Experimental results

Measurements on LiEu2CI3N2 (Fd-3m, 293 K) yield a unit cell of a = 15.143 Å, 24.11 Å³ per atom.